Values from experiment

ZnTe (F-43m, powder): Slope of the Se-Zn-Se bond angle with Se fraction x in zincblende ZnSexTe1-x (uncertainty 1 degree); negative means the angle closes as Se replaces Te | experimental | value -7 degrees per unit Se fraction